Values from experiment

In the laboratory, Cd3As2 (I41/acd) shows a formation enthalpy of -42 kJ/mol.
According to lab measurements, YC2 (I4/mmm) has a formation enthalpy of -98.01 kJ/mol.